BaZr0.84Fe0.16O3
Band gap: 3.0 eV

Bi2Zr2O7
Band gap: 2.27 eV

Zr3N4 (I-43d)
Band gap: 1.6 eV

ZrTe5
Band gap: 0.07 eV

BaHf0.45Zr0.55S3
Band gap: 1.88 eV

Zr
Band gap: 0 eV

ZrSiO4
Band gap: 6.5 eV

BaZrS3
Band gap: 1.81 eV

Zr75Rh25
Band gap: 0 eV

Zr4Al3
Band gap: 0 eV